Band gap
- FeNb4Se8: 0 eV
- KEuPSe4: 1.88 eV